NaAsS2
Band gap: 2.23 eV

zinc monoarsenide
Band gap: 0.9 eV

Yb2Ni12As7
Band gap: 0 eV

Tl3AsS4
Band gap: 1.8 eV

iron monoarsenide
Band gap: 0 eV

V2AsC
Band gap: 0 eV

zinc diarsenide (ZnAs2)
Band gap: 0.92 eV

zinc arsenide
Band gap: 0.93 eV

LiAsSe2
Band gap: 1.06 eV

Tl2Au4S3
Band gap: 1.63 eV